Gap
- Ga0.8In1.2Se3: 2.19 eV
- Zn0.24Ga0.76N0.76O0.24: 2.78 eV
- Ga2Se0.3Te2.7: 1.15 eV
- GaTe: 1.66 eV
- LiGaS₂: 4.15 eV
- SrGa₂Te₄: 0.93 eV